| Material | Eg (eV) |
|---|---|
| PuB2C | 0 |
| RbHfCuS3 | 1.7 |
| rubidium lanthanum tantalate (RbLaTa2O7) | 3.88 |
| RbSb | 0.88 |
| rubidium chloride | 8.29 |
| RbV3Sb5 | 0 |